Calcium thiogallate (CaGa2S4) possesses a bandgap of about 4.2 eV. Ca2CdAs2 ($E_g$ = 1.0 eV) is a semiconductor. CaMg1.42Zn0.58N2 exhibits a bandgap of approximately 2.8 eV. Plutonium monocarbide (PuC) has no bandgap: it is a metal. C (diamond) has a bandgap of 5.47 eV. C22H14 (P-1) is characterized by a bandgap of about 1.78 eV. Triiron carbide is a metal ($E_g$ = 0 eV). C2H8CdI2N4S2 is a wide-gap material with a bandgap of around 3.83 eV. Titanium silicon carbide is a metal, with no bandgap. How wide is the bandgap in Cu(NCS)2? It's approximately 1.3 eV.